What is the band gap of Ge(SeO3)2? It is 5.27 eV. The conduction band of rhodium diselenide (RhSe2) lies around 0.6 eV above its valence band.